Table 2. Band gap of some solids
Material	E_g (eV)
RuGa₂	0.42
GdFeO₃	2.21
Gd₂Cl₃	0.85
GdV₂BiO₈	2.6